MnSe
Bandgap: 2.5 eV

GeS0.63Se0.37
Bandgap: 1.42 eV

AgBiSeO
Bandgap: 0.95 eV

PbSe0.5Te0.5
Bandgap: 0.3 eV

Tb4O4Se3
Bandgap: 1.38 eV

Cu3NbS3.2Se0.8
Bandgap: 2.43 eV